Some typical values of the bandgap are 1.06 eV for CuSbPbS1.5Se1.5, 3.0 eV for Cs₃Sb₂Cl₉, 0.2 eV for KHgSb and 1.65 eV for CsHgSbSe₃.